Cu₃TaS₄ is a semiconductor with a bandgap of 2.75 eV. La₃TaO₇ exhibits a bandgap of 4.6 eV. The bandgap of Ta₄Pd₃Te₁₆ is 0 eV, as it is metallic. KTaO₃ (perovskite) (E_g = 3.57 eV) is a wide-gap material. CoTa₂ is a metallic conductor, and has no bandgap. Ti0.2Ta0.8S2 has no bandgap: it is a metal.